Band-gap energy
- AsSBr: 2.5 eV
- NiBr2: 3.5 eV
- CuAlBr2Cl2: 4.39 eV
- InBr: 2.13 eV